It takes 1.89 eV to lift an electron across the bandgap of bismuth sulfochloride. Cs4MnSb2Cl12 is a semiconductor. Its bandgap is 2.98 eV. The bandgap is 3.1 eV in Ba1.724H2.447Cl, against 2.71 eV in Ag5P(S2Cl)2. $E_g$(Cs2WO1.3Cl4.7) = 1.35 eV. Consider CsPb2Cl0.93Br4.07, which has a bandgap of around 3.88 eV.